Measured properties

composition, source, ordered moment [μB]
"Fe3Si (Fm-3m, for Fe)", lab-measured, 2.2
"YTiO3 (Pnma, the component along the 7.6 Å axis, at 2 K, by neutron diffraction, on a powder, for Ti)", lab-measured, 0.753
"YbMn2Sb2 (P-3m1, trigonal CaAl2Si2-type, for Mn)", lab-measured, 3.6
"ThCo5 (P6/mmm, for Co)", lab-measured, 1.16
"TbCo2Si2 (I4/mmm, give or take 0.2, at 4.2 K, by neutron diffraction, on a powder, for Tb)", lab-measured, 8.9
"PrMnGe (Pmmn, powder, for Mn, 2 K)", lab-measured, 3.26
"Ho3NiGe2 (Pnma, polycrystal, for Ho, 1.5 K)", lab-measured, 9.1
"CeCrGe3 (P63/mmc, at 10 K, by neutron diffraction, on a powder, for Cr)", lab-measured, 1.1
"LiMnO2 (Pmmn, powder, for Mn, 11 K)", lab-measured, 3.69
"Co(NCS)2 (C2/m, powder, for Co, 1.5 K)", lab-measured, 3.018
"LaCo4Ga (P6/mmm, for Co, 293 K)", lab-measured, 1.2
"ErCuAl (P-62m, for Er)", lab-measured, 6.7